The bandgap is 2.63 eV for BaCrO4, 1.59 eV for C24H66N6O3Bi3I17, 3.22 eV for ZnMoO4 and 1.8 eV for Co2O3.